The bandgap is 0 eV for Ti₄MnBi₂, 3.17 eV for Ti0.995Cu0.005O2, 3.44 eV for Zn₂TiO₄, 3.5 eV for Gd₂Ti₂O₇, 2.7 eV for CeTi₂O₆ and 3.67 eV for Li₂TiTeO₆.